BaSnS2
Band gap: 2.4 eV

SnS1.74Se0.26
Band gap: 1.92 eV

Cu2PbSiS4
Band gap: 1.69 eV

GaS0.37Se0.63
Band gap: 2.24 eV